Laboratory data

[measured] UO2 (Fm-3m, film, 20.6 nm, 5 K): Field-induced (not ordered) total moment per U atom at 17 T and 5 K, field along [001], by XMCD, in a 20.6 nm (001) film strained -0.05% in plane (nearly unstrained) and -0.29% out of plane. M(H) is linear, with no ferromagnetism; the authors find the response independent of substrate strain: value = 301 1e-3 muB per U